Consider TaO₂F, which has a bandgap of approximately 4.1 eV. Another example is TaFeSb, with a bandgap of 0.53 eV. With a bandgap of 1.6 eV, Ba₃Ta₂Se₉ is a semiconductor. FeTa₃S₆ is metallic, so its bandgap is 0 eV. PbTaSe₂ is a metal, with no bandgap. TaIrGe is characterized by a bandgap of about 1.64 eV.